AgLu has no bandgap: it is a metal.

Ag₃Sn has no bandgap: it is a metal.

Ag₂BiO₃'s bandgap is around 1.25 eV.

Consider AgCd₂GaSe₄, which has a bandgap of 1.7 eV.